The forbidden gap of CuAl is 0 eV, as it is metallic.

The forbidden gap of Cu2Se (1.2 eV) is narrower than that of CuGaTe2 (1.23 eV).

For KCu3S2, Eg = 1.46 eV.

K2Cu2Sn2Se6 has a forbidden gap of approximately 1.04 eV.

The forbidden gap in Cu2GeS0.6Se2.4 amounts to 1.07 eV.

The accepted value for the forbidden gap of NbCu3Se4 is about 2.14 eV.

CuTlTe2 is a semiconductor with a forbidden gap of 0.9 eV.

With a forbidden gap of 1.86 eV, LiCu3TiSe4 is a semiconductor.

Consider BaCu2S2, which has a forbidden gap of 2.3 eV.